Consider CsTi0.5W1.5O6, which has a band gap of 3.5 eV. What is the band gap of RhW? It has none, as it is a metal. W5Si3 is a metal, with no band gap. MgWO4 is known to have a band gap of approximately 4.06 eV. Consider WSe2, which has a band gap of approximately 1.2 eV. The valence and conduction bands of Ba2CaWO6 are separated by 3.6 eV. CsIn0.33W1.67O6 (Eg = 3.5 eV) is a wide-gap material. The accepted value for the band gap of Sr2MgWO6 is around 3.6 eV. W3Si has a band gap of 0 eV. It is a metal. BiYWO6 exhibits a band gap of approximately 2.71 eV.